According to lab measurements, AlDyNi (P-62m, of the Dy moments, antiferromagnetic below 15 K, by neutron diffraction and magnetic susceptibility, on a powder, for Dy) has a Curie temperature of 31 K.

In the laboratory, NpFe2 (Fd-3m, roughly) shows a Curie temperature of 500 K.

In the laboratory, Mn3As2 (C2/m, roughly, by magnetometry and calorimetry, on a powder) shows a Curie temperature of 270 K.

According to lab measurements, CeGa3Pd2 (P6/mmm) has a Curie temperature of 6 K.

In the laboratory, VAu4 (I4/m) shows a Curie temperature of 57 K.

According to lab measurements, CrSiTe3 (R-3, by neutron diffraction, on a single crystal) has a Curie temperature of 33 K.

According to lab measurements, EuO (Fm-3m, on a powder) has a Curie temperature of 69 K.

According to lab measurements, AlHoNi (P-62m, of the Ho moments, with antiferromagnetic order below 12.5 K, by neutron diffraction and susceptibility, on a powder, for Ho) has a Curie temperature of 14 K.

According to lab measurements, GdCo4B (P6/mmm, from the magnetisation's temperature dependence) has a Curie temperature of 517 K.

According to lab measurements, SmMnSi2 (Cmcm, of the Mn moments, by magnetic measurements, on a polycrystal, for Mn) has a Curie temperature of 464 K.

According to lab measurements, MnGe (P213, to a helix with a pitch of 29 Å, on a polycrystal) has a Curie temperature of 170 K.

According to lab measurements, SmCd (Pm-3m, by magnetisation measurements, on a polycrystal) has a Curie temperature of 194 K.

According to lab measurements, Ni2MnGa (Fm-3m, from the magnetisation in low field, on a polycrystal) has a Curie temperature of 382 K.

According to lab measurements, UGe2 (Cmmm, by muon spin relaxation, on single crystals) has a Curie temperature of 52 K.

According to lab measurements, Al2Ho (Fd-3m, by SQUID magnetometry, on a single crystal) has a Curie temperature of 32 K.